TiSnO₃ is a semiconductor whose band gap is approximately 1.82 eV.

With a band gap of 7.1 eV, gallium orthophosphate (GaPO₄) is an insulator.

Zirconium silicate (ZrSiO₄)'s band gap is approximately 6.5 eV.

With a band gap of approximately 1.1 eV, lutetium manganite (LuMnO₃) is a semiconductor.